The conduction band of PrScO₃ lies 4.74 eV above its valence band. For Re₂Sc, the band gap is zero. Eg(Sr₂ScO₃CuS) = 3.17 eV. The band gap is 3.12 eV in Ba₂SrSc₂Cu₂S₂O₅, against 2.24 eV in SrScCuS₃. For ScGe₂, the band gap is zero. Cu₃ScS₃ is a semiconductor whose band gap is about 1.86 eV. Sc₂S₃'s band gap is 2.8 eV. LaScO₃ is an insulator. Its band gap is 6.0 eV. Ba3Sc0.5In1.5O5Cu2S2 possesses a band gap of 2.09 eV.